La3Se4Cl
Band gap: 1.75 eV

LaSeF (P4/nmm)
Band gap: 2.2 eV

La2Sb
Band gap: 0 eV

CoLa3
Band gap: 0 eV

La2S3
Band gap: 2.8 eV

AgLa3GeS7
Band gap: 2.5 eV

La3AsS5Br2
Band gap: 2.83 eV

La0.92Bi1.08S3
Band gap: 0.98 eV

La2NiO4
Band gap: 4.0 eV

LaOCuS
Band gap: 3.1 eV